Ca2FeOsO6
Energy gap: 1.2 eV

AsHfOs
Energy gap: 0 eV